Values from experiment

compound, source, direction of the moments
NiO (Fm-3m), measured, along [11-2]